FeTe2ClO5 (P21/c, in an elliptical, amplitude-modulated cycloid, at 6 K, by neutron diffraction, on a single crystal) | experimental | magnetic order antiferromagnetic
CaCu3Ti4O12 (Im-3, cubic A-site-ordered perovskite) | experimental | magnetic order antiferromagnetic
GePdYb (Imm2, non-collinear, with weak antiferromagnetic components, by neutron diffraction, on a powder, at low temperature) | experimental | magnetic order ferromagnetic
ErCl3 (C2/m, in two 120° triangular sublattices that form opposite helices, down to 45 mK, by neutron diffraction, on a powder and a single crystal) | experimental | magnetic order antiferromagnetic
PuCl3 (P63/m, down to 2.7 K, by magnetic susceptibility) | experimental | magnetic order antiferromagnetic
KMnBi (P4/nmm, with a magnetic cell equal to the crystal's, by neutron diffraction) | experimental | magnetic order antiferromagnetic
ErPtGe (Pnma, in a collinear pattern that doubles one cell axis, by neutron diffraction, at low temperature) | experimental | magnetic order antiferromagnetic
Ca2NiWO6 (P21/c, by magnetic susceptibility, on a polycrystal, at low temperature) | experimental | magnetic order antiferromagnetic
Cr2F5 (C2/c, by magnetic susceptibility, at low temperature) | experimental | magnetic order antiferromagnetic
As2CeNi2 (I4/mmm, of the Ce moments, at low temperature, for Ce) | experimental | magnetic order antiferromagnetic
CuI2O6 (P21, at 1.6 K, by neutron diffraction, on a powder) | experimental | magnetic order antiferromagnetic
TiNi2Sn (Fm-3m) | experimental | magnetic order none
PuRh3 (Pm-3m, down to 2 K, by magnetic susceptibility) | experimental | magnetic order antiferromagnetic
FeH11C6N2Cl4 (P21, at low temperature) | experimental | magnetic order antiferromagnetic
GdPd3 (Pm-3m, down to 1.8 K, by magnetic susceptibility, on a polycrystal) | experimental | magnetic order antiferromagnetic
SrFeO2F (Pm-3m, powder, cubic perovskite, random O/F, 300 K) | experimental | magnetic order antiferromagnetic
Dy4FeGa12 (Im-3m, of the Dy moments, by magnetic susceptibility, on a flux-grown sample, at low temperature, for Dy) | experimental | magnetic order antiferromagnetic
CeRu2Si2 (I4/mmm, down to 170 μK, by ac susceptibility and static magnetisation, on a single crystal) | experimental | magnetic order none
CrPt3 (Pm-3m, by magnetic measurements, on an annealed alloy) | experimental | magnetic order ferrimagnetic
Na2NiFeF7 (Imma, at 4.2 K, by neutron diffraction, on a powder) | experimental | magnetic order ferrimagnetic
Cu2Ge2Tb (I4/mmm, of the Tb moments, k = (1/2, 0, 1/2), by neutron diffraction, on a powder, at low temperature, for Tb) | experimental | magnetic order antiferromagnetic
LuFe4Ge2 (Pnnm, powder, orthorhombic low-temperature phase) | experimental | magnetic order antiferromagnetic
CeCoIn5 (P4/mmm) | experimental | magnetic order none
Be13Dy (Fm-3c, helical, with k = (0, 0, 1/3)) | experimental | magnetic order antiferromagnetic
SmFeO3 (Pnma, orthorhombic perovskite (Pbnm)) | experimental | magnetic order antiferromagnetic
CaV4Cu3O12 (Im-3) | experimental | magnetic order none
Mn2VGa (Fm-3m, with the Mn moments opposite to those of V, by neutron diffraction) | experimental | magnetic order ferrimagnetic
Be13Yb (Fm-3c, with k = (0, 0, 0.5385), at 0.695 K, by neutron diffraction, on single crystals) | experimental | magnetic order antiferromagnetic
SmMn2Ge2 (I4/mmm, tetragonal ThCr2Si2-type) | experimental | magnetic order ferromagnetic
MnGaPt (P63/mmc, canted, with a spin-density wave) | experimental | magnetic order ferromagnetic
Sm2CuO4 (I4/mmm, with non-collinear Cu moments, by elastic neutron scattering, for Cu) | experimental | magnetic order antiferromagnetic
TiNiO3 (R-3, in an A-type pattern, at 5 K, by neutron diffraction, on a powder) | experimental | magnetic order antiferromagnetic